Cs2TeBr6 has a 2.2 eV gap.

CuTe2I ($E_g$ = 1.2 eV) is a semiconductor.

With a gap of around 0.2 eV, Bi2Te1.5S1.5 is a narrow-gap material.

$E_g$(GaTe0.65Se0.35) = 1.8 eV.

ZnIn2Te4's gap is about 1.4 eV.

The gap is 4.48 eV in BaZn(TeO3)Cl2, against 0.88 eV in HfS1.81Te0.19.

Consider ZnCd4Te5, which has a gap of 1.64 eV.

The valence and conduction bands of AgIn5Te8 (alloy) are separated by 0.99 eV.

Te2I has a gap of 0.69 eV.